The valence and conduction bands of Sr2ZnGe2OS6 are separated by around 3.3 eV.

With a bandgap of around 1.7 eV, zinc manganese oxide (ZnMn2O4) is a semiconductor.

Zn3WN4 is a wide-gap material. Its bandgap is 4.0 eV.

The accepted value for the bandgap of zinc metavanadate is about 2.09 eV.

Cu1.95Zn1.1Sn0.96Se4 and Zn0.9Ge0.9Ga0.2N2 have bandgaps of 1.01 and 3.05 eV, respectively.